Consider GaSe0.32Te0.68, which has a bandgap of about 1.77 eV.

For manganese monotelluride, the bandgap is 1.3 eV.

The conduction band of tetraindium tritelluride lies 0.48 eV above its valence band.

What is the bandgap of Pb0.975Na0.025Se0.5S0.25Te0.25? It is about 0.28 eV.